Some typical values of the bandgap are 0.5 eV for Cs₃Bi and 0.2 eV for Bi2Te1.6S1.4.